| Material | Eg (eV) |
|---|---|
| holmium orthochromite | 3.29 |
| nickel orthovanadate | 2.29 |
| Zr₄Rh₂O | 0 |
| ScV0.5P0.5O4 | 3.46 |
| Y₂GdSbO₇ | 2.44 |
| MnO₂ (β) | 0.26 |